Values from experiment

compound & method & unit cell \\
\hline
Ti2.604Al1.344Ni0.056 (P63/mmc) & experiment & a = 5.784 Å, c = 4.652 Å \\
La2NaOsO6 (P21/c, powder, monoclinic double perovskite, P21/n setting, 4 K) & experiment & a = 5.606 Å, b = 5.917 Å, c = 8.03 Å \\
BiSCl (Pnma) & experiment & a = 7.7 Å, b = 4 Å, c = 9.87 Å, 25.33 Å³ per atom \\
ScAlCO (R-3m, 293 K) & experiment & a = 3.26 Å, c = 30.116 Å, 11.55 Å³ per atom \\
DyH9C5N2O8 (C2221, 296 K) & experiment & a = 6.684 Å, b = 18.468 Å, c = 8.476 Å, 10.46 Å³ per atom \\
Ti1.062Al1.899Ni0.039 (I41/amd) & experiment & a = 3.965 Å, c = 24.295 Å \\
Ba7F12Cl2 (P-6, 294 K) & experiment & a = 10.635 Å, c = 4.175 Å \\
Ni2Hg2OF6 (Fd-3m) & experiment & a = 10.326 Å, 12.51 Å³ per atom \\
EuDy2O4 (Pnma, powder) & experiment & c = 11.937 Å \\
MnCo2Si (Fm-3m) & experiment & a = 5.62 Å, 11.09 Å³ per atom \\
TlF (P4/nmm) & experiment & a = 3.783 Å, c = 6.123 Å, 21.91 Å³ per atom \\
K2SnH6O6 (R-3) & experiment & a = 6.541 Å, c = 12.813 Å, 10.55 Å³ per atom \\
C6H10N4O6S (P-1, 173 K) & experiment & a = 6.561 Å, b = 7.732 Å, c = 12.113 Å \\
C10H8N2Se (P-1, 291 K) & experiment & 11.11 Å³ per atom \\
Pb3V2O8 (C2) & experiment & c = 7.46 Å \\
SmFe5.7Ga6.3 (Immm) & experiment & a = 8.654 Å, c = 5.088 Å \\
LiP5 (Pna21) & experiment & a = 10.439 Å, b = 6.584 Å, c = 6.545 Å, 18.74 Å³ per atom \\
TmGa3Ru (Pm-3m) & experiment & a = 6.352 Å, 17.09 Å³ per atom \\
MnH2C6SO4 (C2/c, 296 K) & experiment & 12.57 Å³ per atom \\
C6H12O3N2 (P-1) & experiment & 8.55 Å³ per atom \\
C12H14FeN4O6 (P-1, 298 K) & experiment & 9.95 Å³ per atom \\
Cu3AgN (Pm-3m, film) & experiment & a = 3.98 Å \\
AuSeCl7 (P21/c) & experiment & 27.64 Å³ per atom \\
Ta0.1Mo0.9B2 (P6/mmm) & experiment & a = 3.051 Å \\